compound, source, value [A]
"In3S4 (Fd-3m): In-S bond length at the octahedral 16d site in the spinel Na0.5In2.5S4 (one cation in six is Na, on the 4-fold site and not the 6-fold one); about unchanged from the 2.62-2.63 A of Na-free, cation-deficient In2.67S4 to In2.84S4", measured, 2.616
"C22H14 (P-1, powder): Lattice constant c (longest axis) of pentacene at 0.88 GPa hydrostatic pressure, down from 14.615 A at ambient pressure", measured, 14.31